Take the bandgap of AgIn(WO4)2 to be 3.12 eV. The bandgap is 0.99 eV in AgIn5Te8 (alloy), against 0.6 eV in AgSb0.3Bi2.7S5. AgY has a bandgap of 0 eV. It is a metal. How wide is the bandgap in AgIn5Se8? It's approximately 1.1 eV. The accepted value for the bandgap of Ag2Mo2O7 is approximately 2.63 eV.